copper gallium sulfide
Band gap: 2.43 eV

Ca2SnS4
Band gap: 2.32 eV

Na2SrSiS4
Band gap: 3.87 eV

ErPdSb
Band gap: 0.28 eV